URu₂Al₁₀ has a band gap of 0 eV. It is a metal. UIr₃ has a band gap of 0 eV. It is a metal. Uranium beryllide has a band gap of 0 eV. It is a metal. UAu₂In is a metal (Eg = 0 eV). UPt₅ has no band gap: it is a metal. For U₂Pt₂In, the band gap is zero. UAl₃Ni₂ has a band gap of 0 eV. It is a metal. UCoAl has a band gap of 0 eV. It is a metal. Uranium dodecaboride (UB₁₂) is a metal, with no band gap. Urania has a 2.1 eV band gap.